CuTe2Cl's bandgap is approximately 1.2 eV. Another example is Nd3WO6Cl3, with a bandgap of 3.66 eV. It takes about 3.9 eV to lift an electron across the bandgap of RbGeCl3. The conduction band of CoCl2 lies around 3.35 eV above its valence band. What is the bandgap of Cs2SnCl5.11Br0.89? It is about 4.42 eV. How wide is the bandgap in CrOCl? It's 2.8 eV. The bandgap of CsPbBr0.9Cl2.1 (2.72 eV) is narrower than that of KClO4 (6.0 eV). KPb2Cl5 is known to have a bandgap of about 4.79 eV. Cs4Cd(BiCl6)2 is known to have a bandgap of approximately 3.2 eV.